[measured] NaF (Fm-3m): Magnitude of the 23Na quadrupole coupling e2qQ/h (sign undetermined, ±10 kHz, asymmetry parameter 0.65) at the nearest Na sites, type (1,0,1), around a substitutional Li+ ion in NaF. It reflects the local lattice distortion and is zero in the perfect crystal: value = 544 kHz
[measured] NaF (Fm-3m): Magnitude of the 23Na quadrupole coupling e2qQ/h (sign undetermined, ±10 kHz, axially symmetric) at the (0,0,2)-type Na sites, one lattice constant along a cube axis from a substitutional Li+ ion in NaF. It reflects the local lattice distortion and is zero in the perfect crystal: value = 856 kHz